Experimental results

By experiment, one obtains for CuH8C4N8Cl2O2 (P-1) a unit cell of 12.35 Å³ per atom.

By experiment, one obtains for SrNi12B6 (R-3m) a unit cell of a = 9.59 Å.

By experiment, one obtains for HoBi (I4/mmm, tetragonally distorted rock-salt, antiferromagnetic, 5 K) a unit cell of c = 6.214 Å.

Measurements on ScVSe2O8 (P21/c, 298 K) yield a unit cell of 13.42 Å³ per atom.

Measurements on LaPt5 (P6/mmm, polycrystal) yield a unit cell of a = 5.393 Å, c = 4.381 Å.

By experiment, one obtains for Gd12Co5Bi (Immm, polycrystal) a unit cell of a = 9.585 Å, b = 9.567 Å, c = 10.03 Å.

By experiment, one obtains for SiO3 (P-1) a unit cell of 14.33 Å³ per atom.

By experiment, one obtains for Rh3W (P63/mmc) a unit cell of a = 5.453 Å, c = 4.35 Å.

By experiment, one obtains for GaCuI4 (I-4) a unit cell of a = 6.123 Å, c = 11.497 Å, 35.91 Å³ per atom.

Measurements on Sr3In0.9Co1.1O6 (R-3c) yield a unit cell of a = 9.594 Å, c = 11.022 Å.

Measurements on SrHoCuTe3 (Cmcm, 293 K) yield a unit cell of a = 4.331 Å.

By experiment, one obtains for KMnP (P4/nmm) a unit cell of a = 4.235 Å, c = 7.617 Å, 22.77 Å³ per atom.